Ne has a 21.58 eV band gap.

Nd is a metal, with no band gap.

NdFeO3 and NdInO3 have band gaps of 2.06 and 4.13 eV, respectively.